Laboratory data

## AlP (F-43m, indirect absorption edge, 300 K)
Lab-measured results
band gap: 2.45 eV

## Ga0.26In0.74As0.76Sb0.24 (F-43m, 300 K)
Lab-measured results
band gap: 0.37 eV

## In2Se3 (R3m, alpha, 3R rhombohedral, UV-vis absorption)
Lab-measured results
band gap: 1.42 eV

## BaV2SeO8 (Pnma, powder, UV-vis diffuse reflectance)
Lab-measured results
band gap: 2.13 eV

## Fe2O3 (R-3c, film, corundum (alpha), UV-Vis absorption)
Lab-measured results
band gap: 1.9 eV

## Cd0.2945Hg0.7055Te (F-43m, two-photon magnetoabsorption, 7 K)
Lab-measured results
band gap: 0.22 eV

## CdS (F-43m, film, cubic (zincblende), photoacoustic spectroscopy)
Lab-measured results
band gap: 2.42 eV

## GaP0.35Sb0.65 (F-43m, film)
Lab-measured results
band gap: 0.9 eV

## AlN (P63mc, film, absorption edge (alpha = 10^4.8 per cm) from transmission and photothermal deflection, 300 K)
Lab-measured results
band gap: 6.13 eV

## CoC2(SN)2 (C2/m, powder, diffuse reflectance)
Lab-measured results
band gap: 3.2 eV

## ZnSb2O6 (P42/mnm, tri-rutile, optical absorption)
Lab-measured results
band gap: 3.38 eV

## NaCl (Fm-3m)
Lab-measured results
band gap: 8.5 eV

## NiI2 (C2/m, optical absorption edge (charge-transfer gap), 2 K)
Lab-measured results
band gap: 1.6 eV

## Cs2AgBiBr6 (Fm-3m, double perovskite, earlier high-pressure experiment)
Lab-measured results
band gap: 2.19 eV

## W0.988Co0.012O3 (P21/c, film, UV-vis diffuse reflectance)
Lab-measured results
band gap: 2.89 eV

## WS2 (P63/mmc, monolayer, 2H monolayer, scanning tunneling spectroscopy, 300 K)
Lab-measured results
band gap: 2.0 eV